| Compound | Band gap (eV) |
|---|---|
| Cd₂GaAgS₄ | 2.28 |
| FeGa2.724Al0.276 | 0.42 |
| CeAl₂Ga₂ | 0 |
| GaSe0.7Te0.3 | 1.79 |
| copper gallium telluride | 1.23 |
| Li0.2Zn0.8Ge1.2Ga0.8N3 | 3.16 |